Another example is SrY2S4, with a forbidden gap of around 3.1 eV.

SrRbFe4As4 has a forbidden gap of 0 eV. It is a metal.

Sr2CdTeO6 is a wide-gap material with a forbidden gap of about 3.8 eV.

Take the forbidden gap of Sr3Sc2Ag2Se2O5 to be 2.4 eV.

Sr2Ni0.2Zn0.8TeO6's forbidden gap is 4.05 eV.

Cu2SrGeS4 is a semiconductor. Its forbidden gap is approximately 2.8 eV.